Reported measurements

compound, source, unit cell
"SmFeC2 (Amm2, polycrystal)", measured, "a = 3.761 Å, b = 4.572 Å, c = 6.01 Å"
"Cd0.954Al0.046O (Fm-3m, film)", measured, a = 4.68 Å